{"formula": "CuGeO3 (Pmma): Spin-Peierls transition temperature (dimerisation of the Cu chains, approximate) with 0.7% of Ge replaced by Si", "source": "lab-measured", "value [K]": 9.2}
{"formula": "Te2Mo (P21/m): Temperature of the first-order stacking transition from monoclinic 1T' (stable above) to orthorhombic Td (stable below) on cooling, in MoTe2 with 30% of the Mo replaced by W (249 K without W)", "source": "lab-measured", "value [K]": 341}
{"formula": "CuGeO3 (Pmma): Spin-Peierls (spin-singlet dimerisation) transition temperature of CuGeO3 with 0.91% of the Cu (not Ge) replaced by Zn; about 14 K undoped", "source": "lab-measured", "value [K]": 12.5}
{"formula": "SrRuO3 (Pnma, film): approximate ferromagnetic Curie temperature of a tetragonal film with a0a0c- octahedral rotations (the pattern of I4/mcm), held under 1.7% biaxial compression", "source": "lab-measured", "value [K]": 110}
{"formula": "CrSb2 (I4/mcm, powder): Curie temperature of CuAl2-type CrSb2, below which the Cr spins order ferromagnetically (parallel), approximate", "source": "lab-measured", "value [K]": 160}
{"formula": "V2ZnO4 (Fd-3m, polycrystal): Spin-glass freezing temperature (no long-range magnetic order) of the spinel with 70% of the Zn replaced by Li, Li0.7Zn0.3V2O4, from the ac susceptibility peak", "source": "lab-measured", "value [K]": 13.8}
{"formula": "V2O3 (R-3c, powder): Antiferromagnetic ordering (Néel) temperature, at the metal-insulator transition, of V2O2.9N0.1 (N on 1 in 30 O sites); N doping lowers it to 120 K from about 150 K in undoped V2O3", "source": "lab-measured", "value [K]": 120}
{"formula": "FeTe (P63/mmc, powder): Antiferromagnetic (collinear) ordering temperature of the layered PbO-type (P4/nmm) form of FeTe, composition Fe1.068Te; the transition is first order and comes with a small monoclinic distortion", "source": "lab-measured", "value [K]": 67}
{"formula": "CrTe2 (P-3m1): Curie temperature of bulk 1T-CrTe2, below which the Cr spins order ferromagnetically (all parallel, easy plane perpendicular to c)", "source": "lab-measured", "value [K]": 318}
{"formula": "FeBr2 (P-3m1): Néel temperature in zero field, below which the Fe spins are parallel within each triangular (0001) layer and antiparallel between adjacent layers (A-type antiferromagnet, easy axis c)", "source": "lab-measured", "value [K]": 14.2}
{"formula": "GaSb (F-43m, film, 10 nm): Ferromagnetic Curie temperature of GaSb with a nominal 3% of the Ga replaced by Mn (as-grown 10 nm film, some Mn probably interstitial)", "source": "lab-measured", "value [K]": 22}
{"formula": "EuAl4Si2Rh (P4/mmm): Néel temperature (paramagnetic to incommensurate antiferromagnetic order) with all of the Rh in EuRhAl4Si2 replaced by Ir; it rises to this value from 11.7 K in the unsubstituted crystal", "source": "lab-measured", "value [K]": 14.7}
{"formula": "EuO (Fm-3m, film, 2 nm): Ferromagnetic Curie temperature of a 2 nm EuO film between Cu and Y layers (bulk EuO: 69 K)", "source": "lab-measured", "value [K]": 41}
{"formula": "AlFeCo2 (Fm-3m, polycrystal): Ferromagnetic Curie temperature of Co1.25FeTi0.75Al, that is Co2FeAl with 37.5% of its Co replaced by Ti (lowered from above 1200 K in the undoped alloy of the same study)", "source": "lab-measured", "value [K]": 351}
{"formula": "Fe3Ge (P63/mmc): Ferromagnetic Curie temperature of hexagonal Fe3Ge with 20% of the Fe replaced by Mn (lowered from about 650 K without Mn)", "source": "lab-measured", "value [K]": 493}
{"formula": "CuGeO3 (Pmma): Spin-Peierls (chain dimerisation) transition temperature with 2% of the Cu replaced by Ni, down from 14.25 K in the undoped crystal", "source": "lab-measured", "value [K]": 10.3}